Another example is Cu2ZnSiS4, with a band gap of 3.04 eV. Cu0.8Ag0.2In5S8 possesses a band gap of 1.34 eV. For SrCu2O2, E_g = 3.3 eV. What is the band gap of CuCl? It is about 3.4 eV.